Gap
- BaCu2S2: 2.3 eV
- Ba2ZnS3: 3.18 eV